Table 8. Band-gap energy of some solids
Material	$E_g$ (eV)
Ag0.5In0.5ZnS2	1.95
Co0.3333TiS2	0
SnMo6S6Se2	0
RuAsS	1.2
LiZnPS4	3.38
K2Cu2ThS4	2.17
Ag5P(S2Cl)2	2.71
CsAgCdS2	2.42
CrSbS3	0.9
GaS0.37Se0.63	2.24